Ba4In8Sb16 exhibits a bandgap of 0.1 eV. Sb2S3 exhibits a bandgap of approximately 1.7 eV. With a bandgap of 1.49 eV, Al0.8Ga0.2Sb is a semiconductor. The valence and conduction bands of Sn2SbSe2I3 are separated by around 1.22 eV. The accepted value for the bandgap of Bi1.5Sb0.5YO4Cl is 2.1 eV. Ba4SiSb2Se11 is a semiconductor. Its bandgap is 1.43 eV.